Table 6. Band-gap energy of some solids
Material	E_g (eV)
CeRu₄P₁₂	0.08
Si₄P₄Ru	1.9